Some typical values of the gap are 3.86 eV for Sr2Ni0.4Zn0.6TeO6, 4.68 eV for zinc orthogermanate, 2.1 eV for ZnCdSe₂, 2.52 eV for Zn0.25Mn0.75Ga2Se4, 1.5 eV for trizinc diphosphide, 0 eV for LaMgZn₂, 3.5 eV for IGZO (InGaZnO₄), 2.3 eV for Cu2Ga2.4ZnS5.6, 3.38 eV for lithium zinc thiophosphate and 5.79 eV for RbZn₂BBr₂O₃.